Experimental results

## PrC6N9 (Cmcm)
Measured results
unit cell: a = 7.904 Å, b = 11.462 Å, c = 10.167 Å, 14.39 Å³ per atom

## RbCeS2 (R-3m, 293 K)
Measured results
unit cell: a = 4.249 Å, c = 22.851 Å, 29.77 Å³ per atom